Reported measurements

compound	unit cell (experimental)
Ba0.5Sr1.5ZnWO6 (I4/m)	a = 5.667 Å, c = 8.02 Å